| Material | Eg (eV) |
|---|---|
| NaSc(SeO₃)₂ | 5.5 |
| NaBa₄Ge₃S₁₀Cl | 3.49 |
| NaAl₁₁O₁₇ | 6.0 |
| Na₂Ca₂(CO₃)₃ | 6.05 |
| NaFe(WO₄)₂ | 2.3 |
| Na₃BiO₄ | 2.61 |